[measured] FeSi (P213): Critical Ge fraction x on the Si site (about 0.25) above which FeSi1-xGex loses its gap, changing by a first-order transition from a nonmagnetic semiconductor to a ferromagnetic metal: value = 0.25 Ge fraction x in FeSi1-xGex